Zn4In2S7
Band gap: 2.79 eV

SmZnAsO
Band gap: 1.9 eV